Table 6. Energy gap of some solids
Material	$E_g$ (eV)
ZnIn2S4 (hexagonal)	2.29
Zn4B6O13	5.8
zinc(II) iodide (ZnI2)	4.75
CsZnErSe3	2.63
Sr(ZnN)2	1.6
Cs2ZnGe3S8	3.32